Experimental results

compound	unit cell (measured)
Ce0.87Lu0.13O1.935 (Fm-3m)	a = 5.4 Å
C2HON5 (P21/c, 296 K)	11.2 Å³ per atom
YbH2 (Fm-3m)	a = 5.25 Å, 12.1 Å³ per atom
Nb4N5 (I4/m, powder)	a = 6.85 Å, c = 4.27 Å
Eu3Ga4Ni4 (I-43m)	a = 7.5 Å, 19.2 Å³ per atom
MgNi3C0.95B0.05 (Pm-3m, 295 K)	a = 3.82 Å
Nb3Ge (Pm-3n, film)	a = 5.14 Å
La3Ni2O6 (I4/mmm, 298 K)	a = 3.97 Å, c = 19.32 Å, 13.8 Å³ per atom
AgHg2AsO4 (Pbam)	a = 8.73 Å, b = 9.62 Å, c = 6.24 Å, 16.4 Å³ per atom
La2C3 (I-43d, powder)	a = 8.81 Å
MnC6O4N8H12 (P-1, 293 K)	10.1 Å³ per atom
Re0.79Fe0.21 (P63/mmc, film)	a = 2.73 Å, c = 4.4 Å
Mo0.947Ti0.046C0.006 (Im-3m)	a = 3.15 Å
Gd2Co17 (R-3m)	a = 8.38 Å, c = 12.2 Å, 13.0 Å³ per atom
BaSm2PdO5 (P4/mbm)	a = 6.67 Å, c = 5.88 Å
CoFe2O4 (Fd-3m, nanostructure, 295 K)	a = 8.34 Å